Table 7. Bandgap of some solids
Material	Eg (eV)
Rh₃La₇	0
ZnRh₂O₄	2.2
BiRhO₃	1.3
RhSn₂	0
RhI₃	1.2
RhGe₄	0
RhTeCl	0.7
CeRh₂	0
LaRhGe₃	0
Ge₁₀Rh₄Y₅	0